The bandgap in gadolinium sesquioxide (Gd2O3) amounts to 5.3 eV.

It takes around 0.88 eV to lift an electron across the bandgap of Li3CuO3.

Zn2Te3O8 possesses a bandgap of about 3.75 eV.

Na6Si3S8O has a 3.57 eV bandgap.

Iron orthoniobate has a bandgap of 2.05 eV.

For gallium tantalate (GaTaO4), E_g = 4.61 eV.